GaN (F-43m, film, 13 K): Photon energy of the high-energy half-intensity edge of the luminescence (the Fermi level in the filled conduction band) of cubic GaN doped with Ge to 3.1e20 free electrons per cm3, at 13 K; band filling lifts it above the undoped gap of 3.293 eV | lab-measured | value 3.8 eV
InSe (C2/m): Direct single-particle band gap at Gamma of bulk layered epsilon-InSe (P-6m2), 1.25 +/- 0.04 eV. It is the absolute gap of the P-6m2 phase, not a difference from monoclinic C2/m InSe. Tunnelling spectroscopy on the same crystal gives 1.25 +/- 0.08 eV | lab-measured | value 1.25 eV
Cu2O (Pn-3m, film): Acceptor level of dilute nitrogen in Cu2O, about 0.14 eV above the valence band maximum (positive is upward into the gap), in films with hole densities up to about 1e17 cm-3 | lab-measured | value 0.14 eV
GaAs (F-43m, film, 292 K): Absorption-edge position (photon energy at which the absorption coefficient reaches 1000 cm-1) of GaAs doped with Se to 3.8e18 electrons per cm3; conduction-band filling (Burstein shift) moves it up from about 1.416 eV at 1.3e17 per cm3 | lab-measured | value 1.43 eV
Zr (P63/mmc): Enthalpy of solution of interstitial H in hcp (alpha) Zr, per H atom, relative to half an H2 gas molecule (negative means exothermic) | lab-measured | value -0.473 eV
In2O3 (Ia-3, film): Decrease of the dipole-allowed optical gap under biaxial tension in the (111) plane, with contraction along [111] (positive means the gap narrows): from 3.57 eV in a nearly relaxed 420 nm film to 3.49 eV in a 35 nm film stretched to somewhat less than the 1.6% substrate mismatch | lab-measured | value 0.08 eV
AlN (P63mc): Peak energy of the below-gap absorption band that dilute carbon adds to AlN (host gap 6.1 eV), assigned to the vertical transition from negative carbon on the nitrogen site to the conduction band | lab-measured | value 4.7 eV
GeO2 (P42/mnm, film): Photon energy of the green room-temperature cathodoluminescence peak of undoped rutile GeO2, which the authors attribute to oxygen-vacancy-related centres on the basis of earlier work. It is an emission energy, well below the film's band gap of about 4.75 eV, and not a shift of the gap | lab-measured | value 2.38 eV